The valence and conduction bands of CdSe0.4Te0.6 are separated by 1.4 eV.

Pr2TeO2 is characterized by a band gap of 2.6 eV.

MgZn3Te4 has a wider band gap (2.4 eV) than AgAlTe2 (2.27 eV).